Values from experiment

Si (Fd-3m, film): Decrease of the band gap of Si per atomic percent of substitutional carbon (positive means the gap narrows; approximate), in Si1-yCy layers grown pseudomorphically on Si, so including the effect of their biaxial tensile strain | experimental | value 65 meV per at.% C